Some typical values of the band gap are 4.3 eV for La2TeO6, 4.0 eV for La2NiO4, 8.23 eV for CsBe2BO3F2, 3.8 eV for Ba5Nb4O15, 7.1 eV for GaPO4 and 3.5 eV for InGaZnO4.